Table 5. Band gap of some solids
Material	$E_g$ (eV)
Cu7GeSe5I	1.37
AgGa0.5In0.5Se2	1.4
PrMo6Se8	0
Sr2GaO3CuSe	1.86
Ag8SnSe6	0.82
Sn3Se5S	1.41